BaTa2V2O11 is known to have a bandgap of about 2.36 eV.

Sr18Ge9O5S31 is a wide-gap material. Its bandgap is about 3.61 eV.

The bandgap is 4.7 eV in Y2O2S, against 2.9 eV in Zn2In2O5.